Values from experiment

Researchers measured Er0.75Gd0.25VO4 (I41/amd, 298 K) and found that its unit cell is a = 7.119 Å, c = 6.288 Å.